Li₅GaSe₄ has a wider energy gap (3.2 eV) than Ga2.25As0.75Se2.25 (1.7 eV).